The band gap of Bi2OS2 is 0.99 eV. The valence and conduction bands of Bi3O4Cl are separated by 2.8 eV. LiTa3(Bi2O7)2 has a wider band gap (3.5 eV) than Bi2Te2S (0.22 eV).